$E_g$(ScV0.6P0.4O4) = 3.2 eV.

The bandgap of Mn2V2O7 is 1.75 eV.

VAs is metallic, so its bandgap is 0 eV.

ZrV2O7 has a 2.05 eV bandgap.

The bandgap is 3.7 eV in TmVO4, against 2.13 eV in BaV2SeO8.